Forbidden gap
- Ba₃Sc₂Ag₂Se₂O₅: 2.58 eV
- SrAl₁₂O₁₉: 7.6 eV